V₅O₉
Band gap: 0.2 eV

sodium tetrathiovanadate (Na₃VS₄)
Band gap: 2.1 eV

Cd₂BiVO₆
Band gap: 2.78 eV

praseodymium orthovanadate (PrVO₄)
Band gap: 3.06 eV

vanadium(III) oxychloride
Band gap: 2.0 eV

sodium vanadium trioxide (NaVO₃)
Band gap: 3.1 eV